Some typical values of the band gap are 4.65 eV for Li2GeTeO6 and 1.98 eV for LiZnN.